Experimental results

| compound | value [at.%], lab-measured |
|---|---|
| NiGe (Pnma, polycrystal): Solid solubility limit of Al in MnP-type NiGe at 400 °C, as a percentage of all atoms (Al replacing Ge) | 0.8 |
| Co2B (I4/mcm, 1073 K): Solubility limit of V substituting for Co in tetragonal Co2B at 800 °C, in atomic percent V; dissolving V increases both a and c and lowers c/a (sizes of these changes not given) | 8 |
| AlNi (Pm-3m, polycrystal, 1941 K): Solid solubility limit of Re in stoichiometric B2 NiAl (quasi-binary NiAl-Re section, in equilibrium with Re metal) at the eutectic temperature, 1668 degC, in at.% of all atoms | 0.6 |
| Al5Co2 (P63/mmc, 973 K): Maximum solubility of Pd in Al5Co2 at 700 °C, as a percentage of all atoms, in near-equilibrium Al-Pd-Co alloys annealed for 2000 h (the site that Pd takes is not stated) | 2.69 |